Some typical values of the band gap are 0 eV for YNi2B2C, 0.2 eV for YCrB4, 6.6 eV for Y3Ga5O12, 2.3 eV for BaY2NiO5, 0.6 eV for YCuTe2, 0.72 eV for Cu3YTe3, 4.56 eV for Y4AlSiNO8, 0.28 eV for YMoB4, 2.62 eV for Y2InSbO7 and 1.28 eV for YMnO3.